The accepted value for the band gap of FeSb₂Te is approximately 0.27 eV.

For iron pyroborate, Eg = 3.6 eV.